CsHgGdSe3 is a semiconductor. Its bandgap is about 2.54 eV.

CsAgCdS2 possesses a bandgap of approximately 2.42 eV.

For Cs2FeP2Se6, the bandgap is 2.02 eV.

CsPb2Cl0.93Br4.07 is a wide-gap material whose bandgap is 3.88 eV.

The valence and conduction bands of Cs2NaLu0.995Ce0.005Br6 are separated by 6.46 eV.

Another example is CsAu, with a bandgap of approximately 2.5 eV.

CsCdCl3 is a wide-gap material. Its bandgap is around 4.75 eV.

The conduction band of Cs3Bi2Br6.75Cl2.25 lies 2.67 eV above its valence band.

CsHgYSe3 has a bandgap of around 2.54 eV.

Cs2Sn0.25Ti0.75Br6 is a semiconductor. Its bandgap is approximately 1.81 eV.